UGa5Ni
Band gap: 0 eV

CuNi(CN)4
Band gap: 2.7 eV

Ni4Mo
Band gap: 0 eV

HfNiSn
Band gap: 0.49 eV

NiHf2
Band gap: 0 eV

Ni21Zr8
Band gap: 0 eV

Ni3N
Band gap: 0 eV

BiNi
Band gap: 0 eV

NiTi
Band gap: 0 eV

Rb1.56Ni0.78Ti7.22O16
Band gap: 2.45 eV